MoAl₂ is metallic, so its band gap is 0 eV. Sr₂CaMoO₆ exhibits a band gap of 2.7 eV. Sr₂ZnMoO₆ is a semiconductor whose band gap is 2.7 eV. Mo₈Ga₄₁ has no band gap: it is a metal. The band gap of MoTe₂ is 1.0 eV. NaBiMoWO₈ exhibits a band gap of 3.24 eV. For Mo₄Ru₂Se₈, the band gap is around 1.3 eV. How wide is the band gap in Ag₂MoO₄? It's about 3.38 eV. Mo₂Re has a band gap of 0 eV. It is a metal. Mo₂Ti₂AlC₃ has a band gap of 0 eV. It is a metal.